For Ga0.995B0.005Se, $E_g$ = 1.96 eV. B4Rh4Tm is metallic, so its energy gap is 0 eV. What is the energy gap of B2OsY? It has none, as it is a metal. Cr3B4 is a metallic conductor, and has no energy gap. The valence and conduction bands of KSr4B3O9 are separated by around 3.91 eV. Boron monoarsenide (BAs) has a 1.82 eV energy gap.